Band gap
- IrTe₂: 0 eV
- Bi2Te2.1Se0.9: 0.33 eV